Measured properties

PdBi2 (I4/mmm, tetragonal beta phase, layered, 300 K) was studied experimentally, and its unit cell equals c = 12.963 Å. BaY0.5Gd0.5Mn2O5 (P4/nmm) was studied experimentally, and its unit cell equals a = 5.564 Å, c = 7.671 Å.